Values from experiment

Researchers measured GdZnPO (R-3m, down to 0.05 K, from heat capacity and magnetisation, on single crystals) and found that its magnetic order is none. When SmCd (Pm-3m, at 77 K, by magnetisation measurements, on a polycrystal) is measured, the magnetic order is ferromagnetic. Researchers measured CoI2 (P-3m1, in a helical pattern, by neutron diffraction, at low temperature) and found that its magnetic order is antiferromagnetic. When FeGe (P213, twisted into a long helix of about 700 Å, at 5 K, by small-angle neutron scattering, on a polycrystal) is measured, the magnetic order is ferromagnetic. When CaMn2Ge2 (I4/mmm, with antiferromagnetic (001) planes of Mn, by neutron diffraction) is measured, the magnetic order is antiferromagnetic. Researchers measured CuS (Cmcm, down to 1.47 K, by nuclear quadrupole resonance, on a powder) and found that its magnetic order is none. When ErGa3 (Pm-3m, in a modulated pattern) is measured, the magnetic order is antiferromagnetic. When TbAlNi (P-62m, of the Tb moments, with two different types of ordered moments, by neutron diffraction, at low temperature, for Tb) is measured, the magnetic order is antiferromagnetic. When CaO6ReSr2 (P21/c, with spins frozen as a glass, by neutron scattering, on a polycrystal) is measured, the magnetic order is none. Researchers measured NiTe2 (P-3m1, a Pauli paramagnet, down to a low temperature, by magnetic susceptibility, on a single crystal) and found that its magnetic order is none. Researchers measured Ca2Cr2O5 (Ima2, at 10 K, by neutron diffraction, on a powder) and found that its magnetic order is antiferromagnetic. Researchers measured Ho3Ge4Pd4 (Immm, by neutron diffraction, on a powder) and found that its magnetic order is antiferromagnetic.